Cs2Sn0.5Ti0.5Br6
Bandgap: 1.82 eV

K₂CdSnS₄
Bandgap: 2.2 eV

BaHgSnSe₄
Bandgap: 1.98 eV

AuSn₂
Bandgap: 0 eV